How wide is the band gap in Dy4Ti(SeO)4? It's about 0.31 eV.

The band gap of CsCdDySe3 is around 2.57 eV.